The band gap is 1.5 eV for Ti(SnO2)2, 3.1 eV for SbNbO4, 1.75 eV for manganese pyrovanadate, 3.64 eV for BaNbO(IO3)5, 0.6 eV for vanadium sesquioxide and 1.6 eV for Tl2Mn2O7.